compound	value (measured) [K]
Al(FeB)2 (Cmmm, powder): Curie temperature of the ferromagnetic component with Mn on 19% of the Fe sites, down from 292.4 K without Mn	231.4
Fe (Fm-3m): Approximate ferromagnetic Curie temperature of the fcc Fe-Cu solid solution with 56% of the Fe atoms replaced by Cu	350
Co (Fm-3m, 28-layer polytype): Temperature at which cobalt starts to transform from hcp to fcc on heating (As), extrapolated to zero heating rate. fcc is the phase stable above the transition	723.2
Sr2FeReO6 (I4/m, polycrystal): Curie temperature of the ferrimagnetic order with half the Sr in Sr2FeReO6 replaced by Ba (BaSrFeReO6, cubic at room temperature), down from about 410 K without Ba	360
VO2 (P42/mnm, powder): Temperature of the transition from the rutile phase to the V-V dimerised monoclinic phase in undoped VO2, the reference for a Nb series in which 3% Nb on the V site lowers it to 303 K	333.4
ZrC (Fm-3m): Critical (consolute) temperature of the miscibility gap in rock-salt ZrC-TiC solid solutions, reached at 45 mol% ZrC (55% of the Zr replaced by Ti); below it the mixed carbide separates into Zr-rich and Ti-rich phases, so mixing Ti into ZrC costs energy	2273
VSe2 (P-3m1): Temperature of the transition on cooling to the commensurate charge-density-wave state: about 75 K in pure VSe2 and relatively insensitive to replacing V by Nb, with the anomaly still seen at 10% Nb	75
NiS2 (Pa-3): Néel temperature (type I antiferromagnetic order) of metallic NiS1.31Se0.69, up from about 40 K in pure NiS2	89.4
CoPt3 (Pm-3m): Curie temperature of chemically ordered (L1_2) CoPt3, below which it is ferromagnetic	288
SnPSe3 (P21/c): Ferroelectric Curie temperature (paraelectric P21/c to polar phase on cooling, second order) of SnPSe3 with 80% of the Se replaced by S; it rises with S content	300.93
Cr2CdS4 (Fd-3m, powder): Ferrimagnetic ordering (Curie) temperature, from dc magnetisation, of spinel CdCr2S4 with 90% of the Cd replaced by Fe (Cd0.1Fe0.9Cr2S4)	172
GdN (Fm-3m, film): Ferromagnetic Curie temperature of AlN-capped (111) GdN films, the same within 1 K at thicknesses of 95 nm and 30 nm	37
SrFeO3 (Pm-3m): Antiferromagnetic ordering (Néel) temperature with two thirds of the Fe in SrFeO3 replaced by Mn (cubic, oxygen-deficient sample)	180
Al2CuO4 (Fd-3m, powder): Spin-glass transition temperature (zero-frequency limit of the ac susceptibility peak) with 40% of the Al in CuAl2O4 replaced by Ga, up from 1.82 K with none	2.19
LaMnO3 (R-3c, powder): Curie temperature (±10 K) below which the Mn spins order ferromagnetically (parallel) in fully oxidised rhombohedral La0.96MnO3.05, mean Mn valence about 3.2	213
LaGaO3 (R-3c, powder): Temperature of the first-order structural transition from the orthorhombic (Pbnm, below) to the rhombohedral (R-3c, above) phase of LaGaO3 with 0.5% of the Ga replaced by Mn (x = 0.005); slightly higher than the 420.1 K found with 0.001% Mn	420.55